Consider Cu3TiO4, which has an energy gap of 2.15 eV.

ScCuCa0.01O2 is known to have an energy gap of approximately 3.91 eV.

Cu0.735Ga0.71Ge0.285S2 is a semiconductor with an energy gap of about 2.11 eV.

Eg(copper zinc silicon selenide) = 2.2 eV.